Some typical values of the band gap are 1.84 eV for K2EuGeSe5, 2.0 eV for LiEuAsS3, 1.7 eV for Eu2CuO4, 0 eV for Eu2Ga3Ir, 1.71 eV for KEuGeS4 and 2.14 eV for HgEuSnS4.